Eg(Tm2O3) = 5.4 eV.

TmNi2B2C has no band gap: it is a metal.

TmIn3 has no band gap: it is a metal.

B4Rh4Tm is metallic, so its band gap is 0 eV.